NaCu5S3 is a narrow-gap material with a band gap of around 0.49 eV.

Na2Ga2SiS6 is a wide-gap material. Its band gap is 3.93 eV.

The band gap in Na3InP2 amounts to around 1.37 eV.

For NaSnAs, the band gap is 0.65 eV.

Hg(CNO)2 is known to have a band gap of 4.4 eV.

CaSiN2 (orthorhombic) has a band gap of approximately 4.16 eV.